The accepted value for the bandgap of PbSe0.5Te0.5 is 0.3 eV. Pb₂Se₂O₇ (Eg = 3.49 eV) is a wide-gap material.